tungstic oxide
Gap: 2.7 eV

Zn0.4Mg0.6WO4
Gap: 4.76 eV

tungsten(IV) selenide (WSe₂)
Gap: 1.2 eV

xenon
Gap: 9.3 eV

Y₂AlGe₃
Gap: 0 eV

TeY
Gap: 0 eV